The band gap in SnS0.34Se1.66 amounts to 1.41 eV.

In2FeS3.6Se0.4 ($E_g$ = 1.33 eV) is a semiconductor.